How wide is the gap in CsPb2Cl0.93Br4.07? It's 3.88 eV.

Cs2SnBr4.25Cl1.75's gap is around 3.33 eV.

The valence and conduction bands of CsAu are separated by approximately 2.5 eV.

CsCdTmTe3 is known to have a gap of about 2.01 eV.

Cs2NaBiCl6 (E_g = 3.42 eV) is a wide-gap material.

The gap in CsSnCl2.7Br0.3 amounts to around 2.71 eV.

Cs3Bi possesses a gap of around 0.5 eV.

Cs2LiYCl6 has a 7.5 eV gap.

Cs2Sn2Br3I3 has a 1.56 eV gap.

The gap in CsCl amounts to 8.3 eV.